Laboratory data

| formula | work function [eV], experimental |
|---|---|
| CoSi2 (Fm-3m, film, (111) face) | 4.9 |
| MoSe2 (P63/mmc, monolayer, hexagonal monolayer, 300 K) | 4.35 |
| Cu (Fm-3m, surface, (110) face, fcc) | 4.43 |
| LuFeO3 (P63cm, film, (001) face, hexagonal) | 4.6 |
| CsPbI3 (Pnma, film) | 4.72 |
| C (P63/mmc, monolayer, graphene) | 4.6 |
| Ga2O3 (C2/m, (100) face) | 4.11 |
| Bi2Te3 (R-3m, surface, (0001) face, 300 K) | 5.25 |
| LiMn2O4 (Fd-3m, surface, spinel) | 6.2 |
| ZrS1.5Se0.5 (P-3m1, (001) face) | 5.27 |
| Ta (Im-3m, (100) face) | 4.1 |
| Na (Im-3m, film, 13.7 nm, 293 K) | 2.36 |
| FePS3 (C2/m, (001) face, layered van der Waals crystal) | 4.9 |
| La (P63/mmc, surface) | 3.5 |
| Mg (P63/mmc) | 3.66 |
| CeB6 (Pm-3m, (110) face) | 2.64 |